RbPb₂Br₅ is a wide-gap material. Its energy gap is 3.51 eV.

How wide is the energy gap in RbZn₄As₃? It's 0.58 eV.

RbZn₂BBr₂O₃ exhibits an energy gap of about 5.79 eV.

With an energy gap of 4.42 eV, Rb₂SnCl₆ is a wide-gap material.

Rb₂ZrCl₄Br₂'s energy gap is approximately 3.78 eV.

Rb₂Ag₂GeSe₄ is a semiconductor with an energy gap of approximately 1.83 eV.

Rb2SnBr5.5I0.5 is characterized by an energy gap of about 2.29 eV.

It takes 1.88 eV to lift an electron across the energy gap of Rb₂CuCl₂Br₂.

How wide is the energy gap in Rb₂Gd₄Cu₄S₉? It's around 1.94 eV.

RbAgSe₄ has a 1.58 eV energy gap.